Table 9. Band gap of some solids
Material	$E_g$ (eV)
LaPt₂Ge₂	0
EuNiGe₃	0